Values from experiment

- La(MnGe)2 (I4/mmm, powder, 2 K): Ferromagnetic component of the Mn moment in the conical state of LaMn2Ge2 (along c, parallel in all Mn planes), per Mn atom at 2 K: value (measured) 1.61 muB
- CrPO4 (Cmcm, powder, 5 K): Ordered magnetic moment per Cr3+ ion at 5 K in the antiferromagnetic cycloidal spiral state of beta-CrPO4 (moments in the (001) plane, antiparallel along the c-axis chains, spiral along [100] with period 3.07 a); uncertainty 0.10 muB: value (measured) 2.55 muB
- Fe2GeO4 (Fd-3m): Ordered moment per Fe atom in the low-temperature non-coplanar antiferromagnetic state of GeFe2O4 (six propagation vectors of type (2/3, 2/3, 0), spins at 120 degrees within triangular planes): value (measured) 3 muB
- MnCo2Ge (Fm-3m, polycrystal, 110 K): Spin moment of a Ti atom in Co2MnGe with Ti in place of 40% of the Mn, at 110 K (negative means antiparallel to the Co and Mn moments; uncertainty 0.05 muB): value (measured) -0.06 muB
- GaFe3 (Fm-3m): Ordered magnetic moment per Fe atom on the A and C sites (4 Fe and 4 Ga nearest neighbours) of ferromagnetic D03 Fe3Ga; experimental value quoted from Kawamiya and Adachi (1982), temperature not stated: value (measured) 1.7 muB
- Mg(MnSn)6 (P6/mmm, 2 K): Saturation magnetization of the ferromagnetic state at 2 K, expressed per Mn atom: value (measured) 2.15 muB
- MnC2(SN)2 (C2/m, powder, 1.5 K): Ordered (staggered) moment per Mn atom at 1.5 K in the collinear stripe antiferromagnetic ground state of Mn(NCS)2, k = (1 0 0), with spins parallel along b and antiparallel between neighbouring chains along a: value (measured) 4.02 muB
- FeTe (P63/mmc, powder, 5 K): Ordered moment per Fe atom in the layered PbO-type (P4/nmm) form of FeTe, not the NiAs-type form: collinear antiferromagnet Fe1.068Te at 5 K, where the tetragonal cell is slightly distorted to P21/m by the magnetic transition: value (measured) 2.25 muB
- Al(FeB)2 (Cmmm, 5 K): Saturation moment at 5 K per transition-metal atom (Fe/Mn average) with Mn on 31% of the Fe sites; 1.22 muB without Mn: value (measured) 0.71 muB
- Fe (Im-3m): Approximate local magnetic moment on a Co atom in body-centred cubic Fe-Co alloys, which stays nearly constant as the Co content changes: value (measured) 1.8 muB